Reported measurements

Ca3P4H20N2O20 (P21/c) | measured | unit cell 9.87 Å³ per atom
CeRhSb (Pnma, powder, orthorhombic epsilon-TiNiSi type, Pnma setting, 300 K) | measured | unit cell a = 7.413 Å, b = 4.612 Å, c = 7.853 Å
BaCd2Au (Cmcm) | measured | unit cell a = 4.633 Å, b = 11.128 Å, c = 8.266 Å
C7H12N2O2 (P-1, 100 K) | measured | unit cell 8.29 Å³ per atom
GaMo4Se4Te4 (F-43m) | measured | unit cell a = 10.62 Å
SnH10Br4O5 (C2/c, 100 K) | measured | unit cell 13.80 Å³ per atom
MnCl2 (R-3m) | measured | unit cell a = 3.71 Å
C17Fe5NiO16 (P-1, 296 K) | measured | unit cell a = 9.029 Å, b = 9.567 Å, c = 15.599 Å
SrCrO4 (P21/c) | measured | unit cell 14.26 Å³ per atom
FePO4 (Cmcm, powder) | measured | unit cell a = 5.231 Å, b = 7.774 Å, c = 6.333 Å
SrAl4O7 (C2/c) | measured | unit cell 13.03 Å³ per atom
ZrMn6Ge4.8Ga1.2 (P6/mmm) | measured | unit cell a = 5.15 Å, c = 8.171 Å